The accepted value for the energy gap of BaZn(TeO3)Cl2 is approximately 4.48 eV. Take the energy gap of PbBiO2Cl to be 2.55 eV.